Li0.02Mg0.99Zr0.99N2
Band gap: 2.0 eV

EuZrS3
Band gap: 1.09 eV

NiZr
Band gap: 0 eV

GeZr3
Band gap: 0 eV

ZrBe13
Band gap: 0 eV

ZrSiO4
Band gap: 6.5 eV

BaZr0.5Sn0.5O3
Band gap: 4.2 eV

Zr2Si
Band gap: 0 eV

ZrI2
Band gap: 0.1 eV

OsZrP
Band gap: 0 eV